With a bandgap of approximately 2.02 eV, Bi4Br3IO4 is a semiconductor.

For Cs3Bi0.8Sb1.2Br9, E_g = 2.45 eV.

The valence and conduction bands of CsSnBr2.01Cl0.99 are separated by 2.1 eV.

Cs3Bi2Br4.48Cl4.52 is characterized by a bandgap of about 2.78 eV.

E_g(Cs2Au2Br6) = 1.6 eV.

For ditellurium bromide (Te2Br), the bandgap is about 0.6 eV.

Cs2SnCl2.68Br3.32 has a 3.55 eV bandgap.

The bandgap in copper(I) bromide (CuBr) amounts to 2.99 eV.

Chromium thiobromide is a semiconductor with a bandgap of 1.5 eV.

E_g(CsSnCl0.3Br2.7) = 1.87 eV.